[lab-measured] BeH8N2F4 (Pnma): unit cell = a = 7.573 Å, b = 5.91 Å, c = 10.462 Å, 7.80 Å³ per atom
[lab-measured] TbPtIn (P-62m, powder): unit cell = a = 7.56 Å, c = 3.87 Å
[lab-measured] C4H15N3S (P21/c, 100 K): unit cell = 8.55 Å³ per atom
[lab-measured] Be (P63/mmc, 347 K): unit cell = a = 2.287 Å, c = 3.586 Å, 8.12 Å³ per atom
[lab-measured] CuSe2 (Pnnm): unit cell = a = 5.023 Å, b = 6.196 Å, c = 3.747 Å, 19.43 Å³ per atom
[lab-measured] MgSO4 (Pnma, powder, 4.2 K): unit cell = c = 4.734 Å
[lab-measured] Fe6.66Mg0.28Si4O16 (P21/c): unit cell = b = 4.82 Å, c = 10.3 Å
[lab-measured] C2H8O3N2 (Pna21, 173 K): unit cell = a = 9.955 Å, b = 9.768 Å, c = 5.719 Å, 9.27 Å³ per atom
[lab-measured] Fe2Si (P-3m1): unit cell = a = 3.978 Å, c = 5.069 Å
[lab-measured] C10H8N14O10 (P-1, 173 K): unit cell = a = 7.652 Å, b = 7.724 Å, c = 9.008 Å
[lab-measured] CsLiP2O6 (Fdd2): unit cell = a = 19.027 Å, b = 19.44 Å, c = 13.222 Å, 15.28 Å³ per atom
[lab-measured] Fe0.2Co0.3Ni0.2Rh0.3Zr2 (I4/mcm): unit cell = a = 6.438 Å, c = 5.502 Å